Another example is SrGeOS2, with a band gap of around 3.9 eV.

LiCoPO4 has a wider band gap (4.6 eV) than NaTePO5 (3.83 eV).

Consider Fe10Ti10O35, which has a band gap of around 2.5 eV.